- NaVOPO4 (P21/c, powder, monoclinic, 300 K): unit cell (lab-measured) a = 6.52 Å, b = 8.446 Å, c = 7.115 Å
- NdRh2Si2 (I4/mmm, powder): unit cell (lab-measured) a = 4.059 Å
- Nd2NiO4 (I4/mmm): unit cell (lab-measured) a = 3.854 Å, c = 12.214 Å, 12.96 Å³ per atom
- K2AlH2OF5 (P21/m): unit cell (lab-measured) 12.70 Å³ per atom
- BiH18C3S3O18F9 (P63/m, 293 K): unit cell (lab-measured) a = 13.837 Å, c = 7.407 Å, 11.81 Å³ per atom
- Ta2Ni3Ga (P63/mmc): unit cell (lab-measured) a = 4.873 Å
- NaTiSi2O6 (P-1, 140 K): unit cell (lab-measured) 10.89 Å³ per atom
- MnTe (P63/mmc, 300 K): unit cell (lab-measured) a = 4.148 Å, c = 6.712 Å
- BaNi12B6 (R-3m): unit cell (lab-measured) a = 9.689 Å, c = 7.47 Å, 10.65 Å³ per atom
- Rb2WO4 (C2/m): unit cell (lab-measured) 20.38 Å³ per atom
- Yb2Ge6Pd (Cmce, 293 K): unit cell (lab-measured) a = 8.142 Å, b = 7.98 Å, c = 21.829 Å, 19.70 Å³ per atom
- LaB4 (P4/mbm): unit cell (lab-measured) a = 7.324 Å, c = 4.181 Å
- MnGa2S4 (C2/c): unit cell (lab-measured) 20.77 Å³ per atom
- C6H18Cl2N2Pd (C2/m, 293 K): unit cell (lab-measured) a = 8.929 Å, b = 8.437 Å, c = 7.542 Å
- RbLiP2O6 (Fdd2, 296 K): unit cell (lab-measured) a = 18.517 Å, b = 19.037 Å, c = 13.011 Å, 14.33 Å³ per atom
- Li15Si4 (I-43d, 298 K): unit cell (lab-measured) a = 10.687 Å, 16.06 Å³ per atom
- CaFe0.68Rh1.32Si2 (I4/mmm, 293 K): unit cell (lab-measured) a = 4.059 Å, c = 9.939 Å
- Cs2NaCoF6 (R-3m, powder): unit cell (lab-measured) a = 6.23 Å, c = 30.32 Å
- La2ScNbO7 (Fd-3m, 298 K): unit cell (lab-measured) a = 10.674 Å
- C3H9PO3N (P21/c, 110 K): unit cell (lab-measured) 8.35 Å³ per atom
- Fe (Fm-3m, nanostructure): unit cell (lab-measured) a = 3.577 Å
- Ag2CoFeF7 (Imma, powder): unit cell (lab-measured) a = 7.371 Å, b = 10.437 Å, c = 7.715 Å
- C5H6N2O4 (P-1, 293 K): unit cell (lab-measured) a = 3.729 Å, b = 9.836 Å, c = 10.487 Å
- Pr2P3H5O10 (P21/c): unit cell (lab-measured) 11.87 Å³ per atom
- CeB2Ru3 (P6/mmm): unit cell (lab-measured) a = 5.527 Å, c = 2.991 Å, 13.19 Å³ per atom
- LiI (P63mc, film): unit cell (lab-measured) a = 4.514 Å, c = 7.311 Å
- C2H5O2N (P31, 295 K): unit cell (lab-measured) a = 7.037 Å, c = 5.483 Å, 7.84 Å³ per atom
- SnS0.83Se1.17 (P-3m1): unit cell (lab-measured) c = 6.05 Å
- La6S4BrN3 (Pnma): unit cell (lab-measured) a = 11.592 Å, b = 4.109 Å, c = 27.656 Å, 23.52 Å³ per atom
- C4H6S4Tc (C2/m, 293 K): unit cell (lab-measured) 14.07 Å³ per atom
- C3H7N2Cl2 (Pnnm, 150 K): unit cell (lab-measured) a = 8.053 Å, b = 9.668 Å, c = 7.35 Å, 10.22 Å³ per atom
- Sm2Co3Al9 (Cmcm, powder): unit cell (lab-measured) b = 7.519 Å